Table 8. Band-gap energy of some solids
Material	E_g (eV)
BaTi(PO4)2	3.8
Ti2GeC	0
Ti2CuS4	0
Tl3TaS4	2.6
Tl2SnSe3	1.3
TlDyP2Se6	2.03
TlSbSe2	0.82
ThTl3	0
Tl	0
Tl4GeSe4	1.6